| Compound | $E_g$ (eV) |
|---|---|
| MnZnTe2 | 2.0 |
| ZnDy2S4 | 3.1 |